Fe10Ti10O35 is a semiconductor whose forbidden gap is 2.5 eV. Pu2TeO2's forbidden gap is 0.65 eV. C14H14N2O2 has a 2.5 eV forbidden gap. The forbidden gap of SrCuO2 is 1.42 eV.